For CuGe2Hf, the bandgap is zero.

Hf2Ge has a bandgap of 0 eV. It is a metal.

BaHfN2 has a wider bandgap (2.17 eV) than Hf2Se3S (1.35 eV).

HfRuP has no bandgap: it is a metal.

Consider CsHfCuSe3, which has a bandgap of 1.2 eV.

For lanthanum hafnium oxynitride (LaHfO2N), Eg = 3.35 eV.

K4Hf3Se14 is characterized by a bandgap of 2.02 eV.

Going from NaHfCuS3 to HfS0.8Se1.2, the bandgap rises from 1.5 eV to 1.54 eV.